LiNb0.36Ta0.64O3 (R3c) | experimental | unit cell a = 5.149 Å, c = 13.786 Å
C6H7FO3 (P1, 150 K) | experimental | unit cell a = 5.172 Å, b = 5.281 Å, c = 6.082 Å
Ni2ScSbO6 (R3, powder, 100 K) | experimental | unit cell a = 5.164 Å, c = 14.001 Å
Sc3InN (Pm-3m) | experimental | unit cell a = 4.448 Å, 17.60 Å³ per atom